The valence and conduction bands of Ba4Ga4SnSe12 are separated by 2.16 eV.

The bandgap of Cu2GeS1.2Se1.8 (1.26 eV) is narrower than that of CsInSe2 (2.81 eV).

$E_g$(Zn4B6O12Se) = 4.42 eV.

Zn0.11Cd0.89Se exhibits a bandgap of 1.82 eV.

Cs2HgSe2(H2O)2 is a semiconductor with a bandgap of 2.4 eV.

The bandgap of ruthenium diselenide (RuSe2) is 0.9 eV.

Consider Bi2TeSe2, which has a bandgap of about 0.25 eV.

Nb5Se4 is a metal ($E_g$ = 0 eV).

What is the bandgap of Hg0.85Mn0.15Se? It is 0.41 eV.